Values from experiment

Cu1.92Zn0.98Ge0.18Si0.85Se4 (Pmn21, 295 K) | lab-measured | unit cell a = 7.835 Å, b = 6.743 Å, c = 6.459 Å
SnTe (Fm-3m) | lab-measured | unit cell a = 6.32 Å, 31.55 Å³ per atom
Ba4Sm2Cu2O9 (P-4n2) | lab-measured | unit cell a = 12.05 Å, c = 3.865 Å, 16.50 Å³ per atom
SrCuAs (P63/mmc) | lab-measured | unit cell a = 4.273 Å